Table 3. Gap of some solids
Material	$E_g$ (eV)
Ga1.8In0.2O3	4.36
Ga1.04In0.96P2	1.9
Zn0.12Mn0.88Ga2Se4	2.65
Ga0.995B0.005Se	1.96
thallium gallium selenide (TlGaSe₂)	1.93
Ga0.999Eu0.001N	3.39